Going from GaP0.2As0.8 to Zn0.51Mn0.49Ga2Se4, the bandgap rises from 1.65 eV to 2.38 eV.

The valence and conduction bands of Ga₄SnSe₇ are separated by around 2.55 eV.

What is the bandgap of GaAs0.2Sb0.8? It is 0.68 eV.

CuIn0.88Ga0.12Se2 has a bandgap of about 1.02 eV.

Take the bandgap of CuGa₃S₅ to be 2.4 eV.